| Compound | Band gap (eV) |
|---|---|
| EuCu5 | 0 |
| Eu3In2P4 | 0.5 |
| KEuSiS4 | 1.72 |
| EuScCuS3 | 1.63 |
| EuH2 | 1.85 |
| EuMn2P2 | 0.68 |
| EuIr2 | 0 |
| EuCu2SiS4 | 2.36 |
| KEuPSe4 | 1.88 |
| EuSe | 1.8 |